Values from experiment

| formula | unit cell, measured |
|---|---|
| HoGe2Pt (Immm) | a = 4.321 Å, b = 8.731 Å, c = 16.344 Å, 19.27 Å³ per atom |
| La2CoIrO6 (P21/c, powder, 295 K) | a = 5.578 Å, b = 5.678 Å |
| SiO3 (P-1) | 14.33 Å³ per atom |
| C2H8Br2CdN4S2 (Pnma, 293 K) | a = 13.052 Å, b = 13.542 Å, c = 5.989 Å |